The band gap is 0.73 eV for LaCd₃P₃, 4.5 eV for lanthanum stannate, 0 eV for La₄Bi₃ and 2.23 eV for LaFS0.11Se0.89.